Band-gap energy
- Cu0.675Ga0.62Ge0.365S2: 2.24 eV
- CuTaO₃: 2.23 eV
- SrCuO₂: 1.42 eV
- Ba3In2O5Cu2S0.5Se1.5: 1.44 eV
- Cu₂S (chalcocite): 1.2 eV
- Cu1.92Zn0.98Ge0.18Si0.85Se4: 1.95 eV
- CuAl0.5Ga0.5O2: 2.84 eV
- Cu₂Sn₃S₇: 0.93 eV
- CuPS₃: 2.2 eV
- NaHfCuSe₃: 1.3 eV